For CeIr2, the bandgap is zero.

With a bandgap of around 1.1 eV, iridium diphosphide (IrP2) is a semiconductor.

IrZn2 is a metal, with no bandgap.

With a bandgap of 0.34 eV, lithium iridate (Li2IrO3) is a narrow-gap material.

Mo7Ir3 has no bandgap: it is a metal.

Iridium (Ir) has a bandgap of 0 eV. It is a metal.